Reported measurements

compound & method & value [1e-6 per kg/cm2] \\
\hline
Ca (Fm-3m, polycrystal, 295 K): Fractional rise in the lengthwise resistance of a polycrystalline Ca wire per kg/cm2 of elastic uniaxial tension along the wire (positive = resistance increases; tension, not a pure shear; not corrected for the wire's change of length and cross-section) & experiment & 8.37 \\
Sb (R-3m, polycrystal): Fractional change in the resistance of a polycrystalline antimony wire per unit elastic uniaxial tensile stress, with the current along the tension (positive: resistance rises under tension); the author's adopted value from three wires, not corrected for the change of dimensions & experiment & 5 \\